Ba3Y4O9 ($E_g$ = 5.59 eV) is an insulator.

Ag2ZrF2(SeO3)2 possesses a bandgap of 3.12 eV.

The accepted value for the bandgap of Ti0.95Zr0.05O2 is 2.81 eV.

Beryllium aluminium silicate is an insulator. Its bandgap is 8.9 eV.